BBN has a 3.3 eV band gap. Bi3Ni is metallic, so its band gap is 0 eV. Ba2TbBiO6 is known to have a band gap of 0.92 eV. Caesium bismuth bromide (Cs3Bi2Br9) possesses a band gap of 2.54 eV.